CaTe3O8 (C2/c, at 589 nm) by measurement -> birefringence 0.208
La3Ga5.5Ta0.5O14 (P321, at 589.3 nm, optically positive) by measurement -> birefringence 0.0295
Ba2H3NO6 (P-62m, at 589.6 nm) by measurement -> birefringence 0.08
BaTiS3 (P63/mmc, roughly, for wavelengths of about 4 µm and above, by infrared spectroscopy and ellipsometry, on a single crystal) by measurement -> birefringence 0.8
Te2P2O9 (Cc, at 404.66 nm) by measurement -> birefringence 0.1379
CdAs2 (I4122, at 10000 nm, optically positive) by measurement -> birefringence 0.3
MoH2Te2O8 (I-4, at 546 nm, tetragonal I-4) by measurement -> birefringence 0.527
CdGeP2 (I-42d, at 850 nm, optically positive) by measurement -> birefringence 0.0551
BN (P63/mmc, at 250 nm, hexagonal layered (hBN), optically negative) by measurement -> birefringence 0.9
KBe2BO3F2 (R32, at 400 nm, optically negative) by measurement -> birefringence 0.088